Gap
- Nb₃Si: 0 eV
- zirconium disilicide: 0 eV
- NiPtSi: 0 eV
- triboron silicide (SiB₃): 2.0 eV
- pentatitanium trisilicide: 0 eV
- Ba0.42Sr0.58Si2: 1.17 eV
- LiSi₂N₃: 6.4 eV
- LiLaSiS₄: 3.71 eV
- thorium disilicide: 0 eV
- CaSiN₂ (orthorhombic): 4.16 eV